Measurements on Nd0.3Gd0.7AlO3 (Pnma, 295 K) yield a unit cell of a = 5.295 Å.

Measurements on Tm2Al3Si2 (C2/m) yield a unit cell of 18.33 Å³ per atom.